Measured properties

composition	unit cell (measured)
Tb3Ga5O12 (Ia-3d, powder)	a = 12.35 Å
RbSmSe2 (R-3m, 153 K)	a = 4.28 Å, c = 23.647 Å
ZnCuTeCl2O3 (Pccn)	a = 10.19 Å, b = 15.539 Å, c = 7.451 Å, 18.43 Å³ per atom
C12H20N2O4 (P21/c, 180 K)	b = 5.713 Å
NiTe2 (P-3m1)	a = 3.869 Å, c = 5.308 Å, 22.94 Å³ per atom
BaZnC2N4 (Pbca, 293 K)	a = 6.856 Å, b = 11.953 Å, c = 11.945 Å, 15.29 Å³ per atom
TaNb3(CuO3)4 (C2/m)	a = 9.506 Å, b = 8.451 Å, c = 6.781 Å
La0.952Gd0.048VO4 (I41/amd, nanostructure)	a = 7.446 Å, c = 6.525 Å
NdMn2Si2 (I4/mmm)	a = 4.003 Å, c = 10.716 Å, 17.17 Å³ per atom
NiPbSe2O6 (Cmc21, 293 K)	a = 5.471 Å, b = 9.196 Å, c = 11.444 Å, 14.40 Å³ per atom
Pr2Mn2Se2O3 (I4/mmm, powder, 295 K)	a = 4.097 Å
K5ThF9 (Cmc21)	a = 7.848 Å, b = 12.84 Å, c = 10.785 Å, 18.11 Å³ per atom
Cu5B2Pd5 (F-43m)	a = 10.527 Å
MnCrF5 (C2/c)	a = 8.586 Å, b = 6.291 Å, c = 7.381 Å
Re2H18C6O3 (P-1, 150 K)	10.23 Å³ per atom
KFeCl3 (Pnma)	a = 8.712 Å, b = 3.845 Å, c = 14.15 Å, 23.70 Å³ per atom